U2PtC2 has a band gap of 0 eV. It is a metal. Consider AgCNO, which has a band gap of approximately 4.0 eV. C4H19Cs19Hg7N4Se19 exhibits a band gap of 2.1 eV. The accepted value for the band gap of C24H56BiI9N4 is 1.58 eV. Cerium nickel borocarbide (CeNi2B2C) is a metal, with no band gap. Cerium sesquicarbide is a metallic conductor, and has no band gap.